Values from experiment

[lab-measured] K2SiF6 (Fm-3m, powder, 299 K): unit cell = a = 8.13 Å
[lab-measured] Mg2ZnCoO4 (Fm-3m): unit cell = a = 4.24 Å
[lab-measured] NaZn4As3 (R-3m, 200 K): unit cell = a = 4.17 Å, c = 32.86 Å, 20.6 Å³ per atom
[lab-measured] BeSO4 (I-4): unit cell = a = 4.49 Å, c = 6.9 Å, 11.6 Å³ per atom
[lab-measured] Na2Y2B2O7 (P21/c): unit cell = 11.5 Å³ per atom
[lab-measured] CsTaN2 (Fd-3m, powder, 293 K): unit cell = a = 8.78 Å
[lab-measured] KZrVF7 (Pnna): unit cell = a = 11.1 Å, b = 7.88 Å, c = 6.48 Å, 14.2 Å³ per atom
[lab-measured] Ca2Al2Sn2O9 (Pbcn, 293 K): unit cell = a = 8.99 Å, b = 5.49 Å, c = 14.9 Å, 12.3 Å³ per atom
[lab-measured] RbCuO2 (Cmcm): unit cell = a = 4.78 Å, b = 12.02 Å, c = 5.43 Å, 19.5 Å³ per atom
[lab-measured] LiAlC4H12 (P21/c, 100 K): unit cell = 9.8 Å³ per atom
[lab-measured] Hg3Te2Cl2 (I213): unit cell = a = 9.33 Å
[lab-measured] CePt2In7 (I4/mmm, body-centered tetragonal, 2 K): unit cell = a = 4.59 Å, c = 21.56 Å
[lab-measured] NdBi2IO4 (P4/mmm): unit cell = a = 3.96 Å, c = 9.61 Å, 18.8 Å³ per atom
[lab-measured] ErAgGe (P-62m): unit cell = a = 7.06 Å, c = 4.17 Å, 20.0 Å³ per atom
[lab-measured] Tm12Fe2.55Pb2.45 (I4/mmm): unit cell = a = 9.64 Å, c = 9.33 Å
[lab-measured] Li0.96Mn0.03Na0.01Nb0.82Ta2.18O8 (P21/c, 293 K): unit cell = c = 15.25 Å
[lab-measured] RuO2 (P42/mnm): unit cell = a = 4.5 Å, c = 3.1 Å, 10.5 Å³ per atom
[lab-measured] Gd2Fe17 (P63/mmc): unit cell = a = 8.5 Å, c = 8.35 Å, 13.7 Å³ per atom
[lab-measured] La7Ir3 (P63mc, hexagonal Th7Fe3 type): unit cell = a = 10.24 Å, c = 6.47 Å
[lab-measured] CuH4C6N2Cl2 (P-1, 298 K): unit cell = 13.6 Å³ per atom
[lab-measured] Ag(Mo3S4)2 (R-3, powder): unit cell = a = 9.31 Å, c = 10.82 Å
[lab-measured] EuHg2 (P6/mmm): unit cell = a = 4.97 Å, c = 3.71 Å, 26.4 Å³ per atom
[lab-measured] ZrCuSn (Pnma): unit cell = a = 6.63 Å
[lab-measured] SrGeO3 (C2/c, low-temperature alpha phase, pseudo-wollastonite type, monoclinic C2/c): unit cell = a = 12.53 Å, b = 7.26 Å, c = 11.26 Å